The bandgap is 0 eV for trivanadium silicide (V3Si), 0 eV for vanadium trialuminide (VAl3), 3.87 eV for trilithium vanadate (Li3VO4), 0 eV for V5Ge3, 3.14 eV for Pb2V3Se5O18 and 0 eV for V3Ir.